Experimental results

## LiTaO3 (R3c, powder): Ferroelectric Curie temperature of stoichiometric LiTaO3 with 6% of the Ta replaced by Nb, up from 966 K without Nb
Lab-measured results
value: 999 K